compound & method & optical gap [eV] \\
\hline
BN (P-6m2, deep-UV photoluminescence, 6 K) & experiment & 6.03 \\
C22H14 (P-1, transmission EELS, 20 K) & experiment & 1.84 \\
P (Cmce, nanostructure, 3 layers, polarised reflectance, 77 K) & experiment & 0.83 \\
PdSe2 (Pbca, monolayer, layered pentagonal, optical transmission and reflection) & experiment & 1.37 \\
ZnO0.996F0.004 (P63mc, film, transmittance) & experiment & 3.3 \\
Ag3CuS2 (I41/amd, at room temperature, by diffuse reflectance, on a powder) & experiment & 1.05 \\
WS2 (P63/mmc, monolayer, photoluminescence, 300 K) & experiment & 1.96 \\
ScCuCa0.05O2 (R-3m, UV-vis absorption spectra) & experiment & 3.93 \\
GeO2 (P42/mnm, film, (100) face, optical transmittance) & experiment & 5.12 \\
Cs3Sb2I9 (P-3m1, film) & experiment & 2.2 \\
LiI (P63mc, film, exciton spectrum) & experiment & 6.12 \\
Cd0.99Pb0.01O (Fm-3m, film, optical absorption) & experiment & 2.49 \\
Cs2TeBr4I2 (Fm-3m, UV-visible absorption onset, 300 K) & experiment & 1.73 \\
V2O5 (Pmmn, polarised optical absorption, along a) & experiment & 2.36 \\
Cs2SnI2Br4 (Fm-3m, UV-vis-NIR absorption edge) & experiment & 1.63 \\
C4H4N6O5 (P21/c, optical absorption edge, 295 K) & experiment & 2.45 \\